DyOCl
Band gap: 5.72 eV

CsZnDyTe3
Band gap: 2.12 eV

DyNbO4
Band gap: 4.93 eV

Dy4GaSbS9
Band gap: 2.58 eV